Sn2SbS1.5Se0.5I3 has a 1.55 eV energy gap. Another example is LaTmS3, with an energy gap of 1.6 eV.